Table 9. Bandgap of some solids
Material	E_g (eV)
BaLa₄Ti₄O₁₅	3.85
LaOI	4.82
LaBS₃	3.18
LaRh₃	0
LaNi₂Cu₃	0
La₂S₃	2.8